How wide is the energy gap in AgGaGe2Se6? It's 2.15 eV. TlBiP2Se6 is known to have an energy gap of 1.23 eV.